For CsBa₂SnS₄Cl, $E_g$ = 2.6 eV. Ba₂Cd₂Cu₂S₅ possesses a bandgap of 2.21 eV. The accepted value for the bandgap of BaAlBO₃F₂ is around 7.52 eV. BaCeCuS₃ exhibits a bandgap of approximately 1.8 eV. What is the bandgap of La(CoB)₂? It has none, as it is a metal. Dinickel boride (Ni₂B) is a metal ($E_g$ = 0 eV). $E_g$(caesium triborate) = 7.42 eV. For AlBMo, the bandgap is zero. Consider Ga₄B₂O₉, which has a bandgap of 4.46 eV. Hafnium monoboride has a bandgap of 0 eV. It is a metal.